The bandgap is 5.38 eV for Sr₂ScO₃F, 3.52 eV for Sr₂TiO₄, 0 eV for SrSnP, 1.07 eV for SrFBiS₂, 0 eV for SrIr₂, 1.76 eV for SrPbO₃, 3.63 eV for SrZnGeS₄, 2.9 eV for Sr₃Sc₂Cu₂Se₂O₅, 3.54 eV for SrEr₂S₄ and 4.16 eV for SrSnO₃.